Values from experiment

| formula | unit cell, experimental |
|---|---|
| Mg0.820Al0.405Si0.775O3 (R-3) | a = 4.753 Å, c = 13.344 Å |
| CsSnBr3 (Pm-3m, powder, cubic perovskite, 300 K) | a = 5.803 Å |
| Co4Ta2O9 (P-3c1, powder, 295 K) | a = 5.172 Å, c = 14.149 Å |
| LaCo2AsN (Cmcm, powder, 300 K) | a = 3.76 Å, b = 11.167 Å, c = 7.019 Å |
| ZrMo2 (Fd-3m) | a = 7.548 Å, 17.92 Å³ per atom |
| Ni2P (P-62m, nanostructure) | a = 5.86 Å, c = 3.38 Å |
| CuSe (P63/mmc) | a = 3.938 Å, c = 17.25 Å, 19.31 Å³ per atom |
| La2Mn3Cu9P7 (P-6, 173 K) | a = 9.644 Å, c = 3.903 Å |